Magnesium oxide is known to have a band gap of around 7.8 eV.

How wide is the band gap in calcium niobium oxynitride? It's 2.0 eV.

Terbium dioxide (TbO₂) is a semiconductor whose band gap is 2.0 eV.

Lanthanum dititanate (La₂Ti₂O₇) possesses a band gap of around 3.8 eV.

The band gap of Zn0.51Ga0.49N0.49O0.51 (2.65 eV) is narrower than that of ZnCd₃O₄ (2.8 eV).

E_g(magnesium molybdate (MgMoO₄)) = 4.97 eV.

Pr₃IrO₇ is a semiconductor whose band gap is around 0.5 eV.

With a band gap of 3.83 eV, NaTePO₅ is a wide-gap material.

Terbium orthochromite exhibits a band gap of 3.27 eV.